K2HC3N3O3 is a wide-gap material with a band gap of approximately 4.94 eV. Mo2GaC is a metallic conductor, and has no band gap. The band gap of YCoC is 0 eV, as it is metallic. It takes 2.2 eV to lift an electron across the band gap of CF0.5. What is the band gap of C22H14 (P-1)? It is approximately 1.78 eV. The band gap of columbium carbide (NbC) is 0 eV, as it is metallic.